With a bandgap of around 0.28 eV, Pb0.94Ge0.06Se is a narrow-gap material.

CdIn2Se4 (α) is a semiconductor whose bandgap is about 1.51 eV.

Consider Cd0.56Mg0.44Se, which has a bandgap of around 2.7 eV.

ScB2 has a bandgap of 0 eV. It is a metal.

RbSc(SeO3)2's bandgap is about 4.9 eV.

Sc6RhTe2 has a bandgap of 0 eV. It is a metal.

For LaScO3, $E_g$ = 6.0 eV.

Sc6FeTe2 is a metallic conductor, and has no bandgap.

The bandgap in Ba3Sc2Cu2Se2O5 amounts to 3.09 eV.

For CdSc2S4, $E_g$ = 2.3 eV.